PbTe0.5Se0.35S0.15
Band gap: 0.33 eV

Li2MgSnSe4
Band gap: 2.62 eV

CeSbSe2O
Band gap: 0.6 eV

bismuth selenide iodide (BiSeI)
Band gap: 1.32 eV

Ag6HgSiSe6
Band gap: 1.0 eV

FePSe3
Band gap: 1.3 eV

CsNi2Se2
Band gap: 0 eV

GaSe0.32Te0.68
Band gap: 1.77 eV

Pb0.94Sn0.06Se0.94Te0.06
Band gap: 0.16 eV

europium(II) selenide (EuSe)
Band gap: 1.8 eV